Forbidden gap
- Cs3Sb1.7Bi0.3Cl9: 2.85 eV
- Bi1.5Sb0.5Te1.7Se1.3: 0.24 eV
- Bi2ZnOB2O6: 3.03 eV
- SrFBiS2: 1.07 eV
- BiLa: 0 eV
- Bi0.3Sb1.7Te3: 0.2 eV
- GdV2BiO8: 2.6 eV
- Cs3Sb0.96Bi1.04Cl9: 2.83 eV
- NaBiMo1.5W0.5O8: 3.13 eV
- SiBiTe3: 0.25 eV